Ti0.625Mo0.375 is a metal, with no energy gap.

Cs2Sn0.25Ti0.75Br6 is a semiconductor with an energy gap of 1.81 eV.

Gadolinium titanate (Gd₂Ti₂O₇) and K0.8Ti1.73Li0.27O4 have energy gaps of 3.5 and 3.79 eV, respectively.